Band gap
- vanadium(III) iodide (VI3): 0.7 eV
- lanthanum oxide iodide: 4.82 eV
- (K3I)SmB12(GaS4)3: 2.35 eV
- antimony telluroiodide (SbTeI): 1.28 eV
- scandium iodate: 4.52 eV
- Mo6I2S6: 0 eV